As measured, MoF5 (C2/m, 100 K) is found to have a unit cell of a = 9.472 Å, b = 14.12 Å, c = 5.086 Å.
As measured, CdSbS2Cl (Pnma, 293.15 K) is found to have a unit cell of a = 9.585 Å, c = 12.443 Å.
As measured, Cs2TeMo2P2O14 (Pbcn) is found to have a unit cell of a = 12.367 Å, b = 9.491 Å, c = 11.515 Å, 16.09 Å³ per atom.
CsNO3 (P31) was studied experimentally, and its unit cell equals a = 10.902 Å, c = 7.74 Å, 17.70 Å³ per atom.
As measured, Cu1.93Zn0.98Si1.03Se4 (Pmn21, 295 K) is found to have a unit cell of a = 7.822 Å, b = 6.73 Å, c = 6.45 Å.
As measured, PdPb2 (I4/mcm) is found to have a unit cell of a = 6.849 Å, c = 5.833 Å, 22.80 Å³ per atom.
As measured, C5H5O (P-1, 293 K) is found to have a unit cell of 9.74 Å³ per atom.
NaH2Pd3 (Cmmm, powder) was studied experimentally, and its unit cell equals a = 5.653 Å, b = 8.59 Å, c = 2.82 Å.